- BaRuO3 (Pm-3m, powder): Rate at which the ferromagnetic Curie temperature of cubic BaRuO3 falls with hydrostatic pressure, initial slope at low pressure (approximate; a positive number means Tc decreases, from 60 K at ambient pressure): value (experimental) 0.7 K/kbar
- MnNiGe (Pnma, polycrystal): Slope with hydrostatic pressure of the temperature of the cycloidal-spiral to simple-spiral antiferromagnetic transition in orthorhombic MnNiGe quenched from 1200 °C (200 K at ambient pressure); positive means that compression raises it: value (experimental) 3.8 K/kbar
- Cr3Te4 (C2/m): Change of the ferromagnetic Curie temperature (325 K at ambient pressure) per kbar of hydrostatic pressure up to 6 kbar, from magnetic induction; negative means compression lowers it. Hydrostatic compression, not biaxial strain: value (experimental) -6.2 K/kbar
- CrB2 (P6/mmm): Slope dTN/dP of the Néel temperature (itinerant antiferromagnetic order, TN about 87 K at ambient pressure) under hydrostatic pressure up to 2 kbar; positive means TN rises on compression. The uncertainty is ±0.1 K/kbar, so the slope is zero within error: value (experimental) 0.1 K/kbar
- Lu (P63/mmc): change of the melting point per unit of pressure, dT/dP (negative: pressure lowers it), approximate initial slope from exploratory measurements: value (experimental) 8.5 K/kbar
- MnSi (P213): Slope of the zero-field helimagnetic ordering temperature of MnSi with uniaxial compressive stress (compression counted positive, so compression lowers Tc); one slope, uncertainty 0.03 K/kbar, found independent of the stress axis among [110], [001] and [111]: value (experimental) -0.236 K/kbar
- Tb (P63/mmc): Temperature shift of Tb's susceptibility curve through its paramagnet to ferromagnet transition per unit uniaxial tensile stress along [0001], 0 to 720 bar, in an 1100 Oe basal-plane field that suppresses the helix (tension raises the ordering temperature): value (experimental) 1 K/kbar
- GaAs (F-43m): change of the melting point per unit of pressure, dT/dP (negative: pressure lowers it), from a melting curve followed to some tens of kbar: value (experimental) -3.4 K/kbar
- UIr (P21/c): Slope of the ferromagnetic Curie temperature (about 45 K) with uniaxial pressure along [010], dTc/dp, in the zero-stress limit (uncertainty 0.05 K/kbar). Positive pressure is compressive, so Tc falls under compression and rises under tension along [010]: value (experimental) -0.48 K/kbar
- Mn3SnC (Pm-3m): Slope of the Curie temperature of Mn3SnC with applied pressure, dTC/dP, measured up to 13 kbar (compression of the bulk by pressure, not biaxial strain); negative means that the onset of spontaneous magnetisation falls as the crystal is compressed: value (experimental) -1.9 K/kbar
- InAs (F-43m): change of the melting point per unit of pressure, dT/dP (negative: pressure lowers it), from a melting curve followed to some tens of kbar: value (experimental) -4.3 K/kbar